The band gap of Cu2BaSnSe4 is 1.72 eV.

Another example is BaZrN2, with a band gap of around 1.97 eV.